Q: What unit cell has been measured for BaCoO3 (P63/mmc, powder)?
A: a = 5.65 Å, c = 4.75 Å.

Task: give the experimental result for La2Fe2I (P63/mmc, 293 K).
Answer: unit cell a = 4.101 Å, c = 17.983 Å, 26.19 Å³ per atom

Task: give the experimental result for C5H11 (P-1, 150 K).
Answer: unit cell 7.93 Å³ per atom

Task: give the experimental result for ErTa7O19 (P-6c2, powder, 293 K).
Answer: unit cell a = 6.202 Å, c = 19.857 Å

Q: What unit cell has been measured for ScH10N3O14 (P-1, 173 K)?
A: 10.17 Å³ per atom.

Q: What unit cell has been measured for PbSbO2Br (I4/mmm)?
A: a = 3.946 Å, c = 12.849 Å.

Q: What unit cell has been measured for PbO (P4/nmm, 295 K)?
A: a = 3.974 Å, c = 5.022 Å, 19.83 Å³ per atom.

Q: What unit cell has been measured for Sr2Ni0.6Zn0.4TeO6 (C2/m)?
A: b = 5.593 Å.